Reported measurements

- C8H8ClNO2 (P21, 293 K): unit cell (experimental) 10.68 Å³ per atom